Zn0.9Ga0.1N0.1O0.9 ($E_g$ = 2.82 eV) is a semiconductor. Cr2N is a metallic conductor, and has no band gap. For SnC2(SN)2, $E_g$ = 3.37 eV. The accepted value for the band gap of SrCaTa2(NO2)2 is 2.35 eV.